K2EuSiSe5 (Eg = 2.0 eV) is a semiconductor. K3WO3F3's gap is about 4.3 eV. The accepted value for the gap of NaK3Sn3Se8 is 2.2 eV. For CaKFe4As4, the gap is zero. Consider K3Cu3Th2S7, which has a gap of 2.49 eV. The accepted value for the gap of K2Hg3Ge2S8 is 2.7 eV.